Laboratory data

composition & method & unit cell \\
\hline
Cu13Ge3MoS16 (P-43n, 293 K) & experiment & a = 10.598 Å, 18.03 Å³ per atom \\
C8H20NFeCl4 (P63mc, hexagonal room-temperature phase, 300 K) & experiment & a = 8.198 Å, c = 13.183 Å \\
AlP3H2O10 (P21/c) & experiment & 11.01 Å³ per atom \\
Bi0.8Sb1.2S3 (Pnma) & experiment & a = 11.328 Å \\
MoWC2 (P63/mmc, ceramic, hexagonal P6_3/mmc) & experiment & a = 2.907 Å, c = 11.372 Å \\
KNdPdO3 (C2/m, 294 K) & experiment & 15.45 Å³ per atom \\
H2C6Br2ClF (P21/c, 173 K) & experiment & 15.79 Å³ per atom \\
C26H26Br2N2S3 (P-1, 298 K) & experiment & 11.26 Å³ per atom \\
LiMn2O4 (Fd-3m) & experiment & a = 8.247 Å, 10.02 Å³ per atom \\
Li2Si2O5 (Ccc2, orthorhombic) & experiment & a = 5.807 Å, b = 14.582 Å, c = 4.773 Å \\
K2Zr2O5 (Pnna) & experiment & a = 5.85 Å, b = 10.79 Å, c = 8.76 Å, 15.36 Å³ per atom \\
Ca0.7La0.3Ti0.7Fe0.3O3 (Pnma) & experiment & a = 5.476 Å, b = 7.71 Å, c = 5.44 Å \\
ErAuPb (F-43m) & experiment & a = 6.694 Å \\
C3H3ON (P21/c, 298 K) & experiment & 10.03 Å³ per atom \\
C16H14IN3O2 (P1, 293 K) & experiment & a = 4.119 Å, b = 7.3 Å, c = 13.126 Å \\
H3LiIr2O6 (C2/m, powder, 295 K) & experiment & a = 5.349 Å, b = 9.243 Å, c = 4.873 Å \\